composition	value (measured) [K]
TaSe2 (P63/mmc): Superconducting transition temperature of 2H-TaSe2 with 20% of the Ta (nominal) replaced by Pt, approximate; raised from about 0.1 K in the undoped crystal, with the charge density wave fully suppressed	2.7
Sr2LiCoN2 (P42/mnm): Curie temperature, below which the Co moments order ferromagnetically (parallel), from the lambda anomaly in the zero-field specific heat	45
MnSe (P63mc, nanostructure): Néel temperature (antiferromagnetic order of part of the Mn moments) of ligand-capped, drop-shaped wurtzite MnSe nanocrystals about 210 nm in diameter and 265 nm long along c, the thickest of a series in which it falls to 38 K at about 40 nm diameter	67
CuGeO3 (Pmma): Spin-Peierls transition temperature (dimerisation of the Cu chains, approximate) with 0.7% of Ge replaced by Si	9.2